K3NaCr2O8 (C2/c) | measured | unit cell 15.9 Å³ per atom
Ba0.97Ca0.03TiO3 (P4mm, 295 K) | measured | unit cell a = 3.99 Å, c = 4.03 Å
C14H8Cd3N10S6 (P-1, 293 K) | measured | unit cell 15.2 Å³ per atom
Cr78Os22 (Im-3m) | measured | unit cell a = 2.91 Å
Th2Fe17 (R-3m, powder) | measured | unit cell a = 8.57 Å, c = 12.47 Å
C4H8O5N2 (Pnma, 217 K) | measured | unit cell a = 12.79 Å, b = 6.18 Å, c = 8.9 Å, 9.2 Å³ per atom
CaV3O7 (Pnma, 297 K) | measured | unit cell a = 10.45 Å, b = 10.37 Å, c = 5.29 Å, 13.0 Å³ per atom
YbGa2Ge3 (Cmc21) | measured | unit cell a = 4.17 Å, b = 23.25 Å, c = 10.73 Å, 21.7 Å³ per atom
Ca2Mg5Si8H2O24 (C2/m) | measured | unit cell 11.0 Å³ per atom
SrNiSn3 (I4mm) | measured | unit cell a = 4.74 Å, c = 10.88 Å
Sr2CrMoO6 (Fm-3m) | measured | unit cell a = 7.84 Å
Sr2MgWO6 (I4/m, 295 K) | measured | unit cell a = 5.59 Å, c = 7.95 Å